Gap
- HfZn₂: 0 eV
- neodymium hafnate (Nd₂Hf₂O₇): 5.0 eV
- BaHfN₂: 2.17 eV
- Ba4Hf1.056Zr2.944S12: 1.88 eV